| Material | E_g (eV) |
|---|---|
| Sb4Br2O5 | 3.4 |
| CrSBr | 1.5 |
| Cs3Bi0.96Sb1.04Br9 | 2.47 |
| TlPb2Br0.5I4.5 | 2.39 |
| CsCdBr3 | 4.1 |
| CuAlBr3Cl | 4.39 |
| Cs2SnCl2.97Br3.03 | 3.59 |
| CuBr | 2.99 |
| BaBrF | 8.3 |
| TlPb2Br3I2 | 2.53 |